Values from experiment

GdBiPt (F-43m, from the magnetic susceptibility) | measured | Curie-Weiss temperature -32 K
ZnCr2Se4 (Fd-3m, from the magnetic susceptibility) | measured | Curie-Weiss temperature 90 K
Cr2Te3 (P-31c, in the basal plane, from the magnetic susceptibility, on a single crystal) | measured | Curie-Weiss temperature 183 K
Lu2Mn2O7 (Fd-3m, by magnetic susceptibility, on a powder) | measured | Curie-Weiss temperature 60 K
CdVO3 (Pnma, from the magnetic susceptibility, on a polycrystal) | measured | Curie-Weiss temperature 46 K
MnGa2Se4 (I-4, give or take 2, by magnetic susceptibility, on a powder) | measured | Curie-Weiss temperature -23 K
EuPd2P2 (I4/mmm, give or take 3, from the magnetic susceptibility, on a single crystal) | measured | Curie-Weiss temperature -30 K
EuZn2P2 (P-3m1, in the basal plane, from the magnetic susceptibility, on a single crystal) | measured | Curie-Weiss temperature 28 K